| Compound | Energy gap (eV) |
|---|---|
| CeRu4As12 | 0.1 |
| Hg3AsSe4I | 2.13 |
| Zn3As2 | 0.93 |
| InAs0.4Sb0.6 | 0.1 |
| KSnAs | 0.65 |
| ZnSiAs2 | 1.7 |